Bandgap
- tin monoselenide (SnSe): 0.9 eV
- Cu3NbS3.4Se0.6: 2.44 eV
- Re6Se8Cl2: 1.58 eV
- CuIn5Se8: 1.32 eV
- Tl2GeSe3: 1.7 eV
- K3AgSn3Se8: 1.8 eV
- barium titanium selenide (BaTiSe3): 0.2 eV
- antimony selenoiodide: 1.7 eV
- Tl2CdGeSe4: 1.71 eV
- Cd3Se3O10: 4.39 eV